NaHfCuSe3
Energy gap: 1.3 eV

CsSc(SeO3)2
Energy gap: 5.2 eV

PbTaSe2
Energy gap: 0 eV

BGSe
Energy gap: 2.64 eV